Take the band gap of Pb₁₀Ag₃Sb₁₁S₂₈ to be 1.39 eV. TlPb₂Br₃I₂ is a semiconductor. Its band gap is approximately 2.53 eV. Take the band gap of Pb0.97Sn0.03Se to be 0.24 eV. PbBi₄Te₇ exhibits a band gap of approximately 0.2 eV. What is the band gap of Zr₃Pb? It has none, as it is a metal. Pb₂Ti₄O₉F₂ exhibits a band gap of 3.0 eV. Ca₃PbN has a band gap of 0 eV. It is a metal. The band gap of Au₂Pb is 0 eV, as it is metallic. It takes 2.5 eV to lift an electron across the band gap of Pb₄SCl₆. Pb₅Sb₈S₁₇ has a 1.5 eV band gap.